According to lab measurements, AgAsH8C2N2F6 (Pnma, 293 K) has a unit cell of a = 10.098 Å, b = 10.477 Å, c = 8.22 Å, 10.87 Å³ per atom.

In the laboratory, Mg2V2O7 (P21/c) shows a unit cell of a = 6.599 Å, b = 8.406 Å, c = 9.472 Å.